RbHgSbSe₃ and K₂Hg₃Ge₂S₈ have band gaps of 1.75 and 2.7 eV, respectively. It takes 2.2 eV to lift an electron across the band gap of HgO. With a band gap of about 2.1 eV, Hg₃AsSe₄Br is a semiconductor. Hg₄BiS₂Cl₅ has a 2.52 eV band gap. How wide is the band gap in Rb₂Hg₃Sn₂S₈? It's 2.4 eV.